CuBS2
Forbidden gap: 3.61 eV

Cs2ZnGe3S8
Forbidden gap: 3.32 eV

Re6S8Br2
Forbidden gap: 1.7 eV

La3GaS5O
Forbidden gap: 2.3 eV